Table 4. Forbidden gap of some solids
Material	Eg (eV)
nickel orthotellurate (Ni3TeO6)	2.6
nickel phosphate	4.74
UNi2Ga	0
lithium nickel phosphate (LiNiPO4)	5.1
Ni3Ga	0
LaNiAl	0
La3Ni4Si4	0
CeNi2Si2	0
ThNi2B2C	0
TlNi2Se2	0